What is the band gap of ZnBaOS? It is 3.9 eV.

Zn0.92Cd0.08Se is a semiconductor with a band gap of around 2.61 eV.

NaYbO2 (Eg = 4.5 eV) is a wide-gap material.

Take the band gap of YbMnO3 to be around 1.35 eV.

Eg(YbAlO3) = 5.0 eV.

Consider ZnYb2S4, which has a band gap of 2.5 eV.

MgYb2S4 is a semiconductor. Its band gap is around 2.5 eV.

The band gap in LaYbS3 amounts to about 1.6 eV.

YbB6 exhibits a band gap of 0.3 eV.

CeYbS3 is known to have a band gap of 1.3 eV.